For La₄Bi₃, the gap is zero. La₃Sn₅ is a metallic conductor, and has no gap. Take the gap of La₄Se₃O₄ to be 1.89 eV. Consider La₃SnGa₅O₁₄, which has a gap of about 4.6 eV.